Reported measurements

C (P63/mmc, in the basal plane): Logarithmic pressure derivative d ln m*/dP of the in-plane cyclotron mass of the majority electrons in semimetallic graphite, hydrostatic pressure up to 1.7 GPa; positive means heavier under compression; uncertainty 0.03 per GPa | experimental | value 0.17 1/GPa
FeSb2 (Pnnm, powder, along a): Linear compressibility of the a axis (Pnnm, a about 5.8 A) under quasi-hydrostatic pressure (not biaxial strain), -(1/a)(da/dP) from a linear fit over 0.7 to 8.1 GPa; positive means the axis shortens on compression | experimental | value 0.00255 1/GPa